Measured properties

KFeCuP2O8 (P21/c, 293 K) was studied experimentally, and its unit cell equals 12.39 Å³ per atom. As measured, Er26Ru8In9 (P4/mbm, polycrystal) is found to have a unit cell of c = 15.952 Å. As measured, NaMnC3N3 (R-3, 300 K) is found to have a unit cell of a = 6.617 Å, c = 19.259 Å, 15.21 Å³ per atom. As measured, LuBi2IO4 (P4/mmm) is found to have a unit cell of a = 3.872 Å, c = 9.546 Å, 17.89 Å³ per atom. Tl4SnTe3 (I4/mcm) was studied experimentally, and its unit cell equals a = 8.836 Å, c = 13.052 Å, 31.84 Å³ per atom. Mn3H2Se3O10 (P-1, 293 K) was studied experimentally, and its unit cell equals 14.09 Å³ per atom. C5H3O2N2I (P21/c, 298 K) was studied experimentally, and its unit cell equals 13.36 Å³ per atom. Tb2Ni1.78In (P4/mbm, 1.6 K) was studied experimentally, and its unit cell equals a = 7.346 Å, c = 3.67 Å. As measured, MnPd2.4Pt2.6P (P4/mmm, 300 K) is found to have a unit cell of a = 3.888 Å, c = 6.861 Å. Ca2P2O7 (P41) was studied experimentally, and its unit cell equals a = 6.686 Å, c = 24.147 Å, 12.27 Å³ per atom. As measured, K2TeBr1.8I4.2 (P21/c) is found to have a unit cell of a = 7.84 Å, b = 7.99 Å, c = 13.66 Å. SbAs (R3m, 295 K) was studied experimentally, and its unit cell equals a = 4.066 Å, c = 10.889 Å. As measured, LiAl(SiO3)2 (C2/c) is found to have a unit cell of a = 9.465 Å, b = 8.393 Å, c = 5.219 Å. As measured, AlP3O9 (P-3c1, 293 K) is found to have a unit cell of a = 10.935 Å, c = 9.191 Å, 12.20 Å³ per atom. As measured, LaInPd2 (P63/mmc, powder) is found to have a unit cell of a = 4.649 Å, c = 9.362 Å. As measured, NaScF4 (P31, 293 K) is found to have a unit cell of a = 12.966 Å, c = 9.269 Å, 12.50 Å³ per atom.